RbNi2Se2 is metallic, so its band gap is 0 eV. It takes 0.27 eV to lift an electron across the band gap of tantalum nickel sulfide (Ta2NiS5). The band gap of CoNi2S4 is 0 eV, as it is metallic. What is the band gap of Sc6NiTe2? It has none, as it is a metal.